Ba2NiWO6 has a 3.2 eV band gap.

For InOOH, the band gap is about 3.7 eV.